Eg(Mg3Sb1.5Bi0.5) = 0.28 eV.

Take the band gap of Rb3Sb2Br9 to be around 2.48 eV.

Ba2FeSbS5 has a band gap of approximately 0.95 eV.

The band gap of CeSb is 0 eV, as it is metallic.

The band gap of Ti3Sb is 0 eV, as it is metallic.

CdGa4Sb4Te's band gap is 0.8 eV.